With a band gap of 1.55 eV, Rb2Hg6S7 is a semiconductor.

For PtS2, $E_g$ = 0.95 eV.

The accepted value for the band gap of Y4GaSbS9 is 2.06 eV.

The band gap in AgHgAsS3 amounts to about 1.9 eV.

Take the band gap of CuGa0.95In0.05S2 to be around 2.41 eV.

RbBiGeS4 is a semiconductor whose band gap is about 2.23 eV.

What is the band gap of ZrSiS? It has none, as it is a metal.

For BaSF, $E_g$ = 2.7 eV.

Ba2ThCu2S5 is characterized by a band gap of 1.86 eV.

Mo6S8 is a metallic conductor, and has no band gap.